The conduction band of KHfCuSe₃ lies 1.3 eV above its valence band. For BaHf0.176Zr0.824S3, the bandgap is 1.88 eV. HfS1.6Se0.4 is a semiconductor with a bandgap of approximately 1.73 eV. Going from Hf₃SeS₅ to HfO₂, the bandgap rises from 1.73 eV to 5.8 eV. HfN is a metal, with no bandgap. Hf₃Co(CuS₄)₂ is a narrow-gap material. Its bandgap is approximately 0.22 eV. Consider HfNCl, which has a bandgap of 3.5 eV. Going from HfS0.8Se1.2 to BaHfN₂, the bandgap rises from 1.54 eV to 2.17 eV.